{"formula": "Au (Fm-3m, 1150 K): Enthalpy of mixing of the disordered fcc Au-Ni solid solution near 50 at.% Ni at 1150 K, by calorimetry, per atom of alloy relative to pure solid Au and Ni (positive = endothermic; concentrated alloy, not the dilute limit)", "source": "experimental", "value [meV/atom]": 76}
{"formula": "Cu (Fm-3m): Heat released on forming disordered fcc Cu-Zn (alpha-brass) with 35 at.% Zn from the pure elements, per atom of alloy; positive means exothermic, so the mixing enthalpy is -82 meV/atom", "source": "experimental", "value [meV/atom]": 82}
{"formula": "Cu (Fm-3m, 720 K): Enthalpy of mixing of the Au-rich, disordered fcc Cu-Au solid solution with 75 at.% Au at 720 K, per atom of alloy, relative to pure solid Cu and Au; negative is exothermic", "source": "experimental", "value [meV/atom]": -31}
{"formula": "Cu (Fm-3m, 773 K): Heat released on forming disordered fcc Cu-Zn (alpha-brass) with 30 at.% Zn from the pure elements at 773 K, per atom of alloy; positive means exothermic, so the mixing enthalpy is -77.8 meV/atom", "source": "experimental", "value [meV/atom]": 77.8}
{"formula": "Cu (Fm-3m, 720 K): Enthalpy of mixing of the concentrated, disordered fcc Cu-Au solid solution with 50 at.% Au at 720 K, per atom of alloy, relative to pure solid Cu and Au; negative is exothermic", "source": "experimental", "value [meV/atom]": -53}
{"formula": "Ni (Fm-3m, 1173 K): Enthalpy of mixing of the disordered fcc Ni0.5Au0.5 solid solution (50 at.% Au) from pure solid Ni and Au, per alloy atom, from EMF measurements near 1173 K; positive means mixing absorbs heat", "source": "experimental", "value [meV/atom]": 77}